Reported measurements

According to lab measurements, Ba3In2O5Cu2S2 (I4/mmm) has a unit cell of a = 4.18 Å.

In the laboratory, BaTiO3 (P4mm, powder, tetragonal perovskite) shows a unit cell of a = 4 Å, c = 4.04 Å.